SrPd2Sb2
Energy gap: 0 eV

YPtSb
Energy gap: 0.16 eV

NaSbS2
Energy gap: 1.73 eV

Cu2Sb
Energy gap: 0 eV

RuSb
Energy gap: 0 eV

Na2KSb
Energy gap: 1.0 eV